Measured properties

[measured] C8H14O6S2 (P-1, 120 K): unit cell = a = 6.22 Å, b = 6.57 Å, c = 7.68 Å
[measured] Zn0.837Mg0.163O (P63mc): unit cell = a = 3.25 Å, c = 5.19 Å
[measured] CrP2H15O14 (P-1): unit cell = 8.9 Å³ per atom
[measured] Fe (Im-3m, 10 K): unit cell = a = 2.85 Å, 11.6 Å³ per atom
[measured] VCoSi (Pnma, powder): unit cell = c = 6.83 Å
[measured] K2Cr2O7 (P-1, 296 K): unit cell = 16.5 Å³ per atom
[measured] CsCN7 (P212121, 200 K): unit cell = a = 4.31 Å, b = 7.13 Å, c = 18.69 Å, 16.0 Å³ per atom
[measured] Cd (P63/mmc): unit cell = a = 2.98 Å, c = 5.62 Å, 21.6 Å³ per atom
[measured] Ba3Ta2Cd0.982Ni0.018O9 (P-3m1): unit cell = a = 5.86 Å, c = 7.23 Å
[measured] EuAl0.72Ga3.28 (I4/mmm, 90 K): unit cell = a = 4.38 Å, c = 10.76 Å
[measured] ZrMoV (Fd-3m): unit cell = a = 7.48 Å
[measured] VNi3 (I4/mmm): unit cell = a = 3.54 Å, c = 7.22 Å, 11.3 Å³ per atom
[measured] Zn(HO)2 (P-3m1, powder): unit cell = a = 3.19 Å, c = 4.71 Å
[measured] CsNa2H4Cl3O2 (C2/c): unit cell = 17.7 Å³ per atom
[measured] MnV2O4 (Fd-3m, powder): unit cell = a = 8.52 Å
[measured] C10H10Cl6N2Pd (P-1, 150 K): unit cell = 13.8 Å³ per atom